For Pb₄SCl₆, the forbidden gap is 2.5 eV.

The forbidden gap of Zr₃Pb is 0 eV, as it is metallic.

The valence and conduction bands of PbTa₄O₁₁ are separated by around 3.8 eV.

Pb0.85Sn0.15Te is a narrow-gap material with a forbidden gap of around 0.11 eV.